Experimental results

Task: give the experimental result for CaCO3 (R-3c, 298.15 K).
Answer: standard entropy 91.7 J/(mol K)